Some typical values of the band gap are 1.6 eV for erbium manganite, 0 eV for ErMn6Sn6, 1.7 eV for Lu2EuSe4 and 2.11 eV for EuAgSeF.